The band gap is 2.02 eV for Bi4Br3IO4, 3.46 eV for Na0.5Bi2.5Nb2O9, 2.56 eV for Bi2Mo0.94W0.06O6, 0 eV for Bi3In5, 1.32 eV for BiSeI and 2.5 eV for Bi2YO4Cl.